Reported measurements

Na1.95Ca1.05CdSb2 (Pmc21, 170 K) by measurement -> unit cell b = 9.083 Å
CdH8C4Cl2O2 (C2/c, 295 K) by measurement -> unit cell 11.65 Å³ per atom
TiFeBi0.9Sm0.1PbO6 (P4mm, 295 K) by measurement -> unit cell a = 3.853 Å, c = 4.353 Å
Sr2Ni0.8Zn0.2TeO6 (C2/m) by measurement -> unit cell b = 5.59 Å
K2CoH12S2O14 (P21/c) by measurement -> unit cell 10.63 Å³ per atom
UBC (Cmcm, 295 K) by measurement -> unit cell a = 3.593 Å, b = 11.989 Å, c = 3.347 Å
PrPd2Si2 (I4/mmm, ThCr2Si2-type tetragonal) by measurement -> unit cell a = 4.223 Å, c = 9.874 Å
Sn0.864In0.048Pd3.088 (Pm-3m) by measurement -> unit cell a = 3.98 Å
K2AlF5 (P4/mmm) by measurement -> unit cell a = 5.965 Å, c = 3.699 Å, 16.45 Å³ per atom
NaTl2RhF6 (Fm-3m) by measurement -> unit cell a = 8.526 Å, 15.49 Å³ per atom
HfNiSn (F-43m) by measurement -> unit cell a = 6.084 Å, 18.77 Å³ per atom
C10H28N2PbI4 (P21/c, Ruddlesden-Popper n=1, monoclinic) by measurement -> unit cell a = 16.559 Å, b = 8.762 Å, c = 8.769 Å
Sc0.65Nb0.35Fe2 (P63/mmc, 300 K) by measurement -> unit cell a = 4.923 Å, c = 8.046 Å
CoPSe (Pbca) by measurement -> unit cell a = 5.548 Å, b = 5.659 Å, c = 11.185 Å
C5H7O2N5 (C2/c) by measurement -> unit cell 9.16 Å³ per atom
ZnC4N6 (Pnma, 123 K) by measurement -> unit cell a = 7.607 Å, b = 7.583 Å, c = 11.847 Å, 15.53 Å³ per atom
SnP2H18C6Cl4 (P21/c, 188 K) by measurement -> unit cell 11.98 Å³ per atom
SmHgPd (P-62m) by measurement -> unit cell a = 7.673 Å
Cr2O3 (R-3c) by measurement -> unit cell a = 4.96 Å, c = 13.589 Å, 9.65 Å³ per atom
Yb2InGe2 (P4/mbm, 120 K) by measurement -> unit cell a = 7.199 Å, c = 4.303 Å
V2O5 (P21/m, powder) by measurement -> unit cell a = 7.102 Å, b = 3.567 Å, c = 6.274 Å
ZnCu3H6Cl2O6 (R-3m, 130 K) by measurement -> unit cell a = 6.834 Å, c = 14.032 Å, 10.51 Å³ per atom
Cs2TeI6 (Fm-3m, powder, 300 K) by measurement -> unit cell a = 11.709 Å
TaCrP (Pnma, 295 K) by measurement -> unit cell a = 6.239 Å, b = 3.491 Å, c = 7.368 Å